Table 3. Band gap of some solids
Material	$E_g$ (eV)
NaAg2	0
Cs2Ag2SnS4	2.72
Ag2Ta4O11	3.9
YbAgGe	0
KAg2PS4	2.92
silver orthothioantimonite (Ag3SbS3)	1.8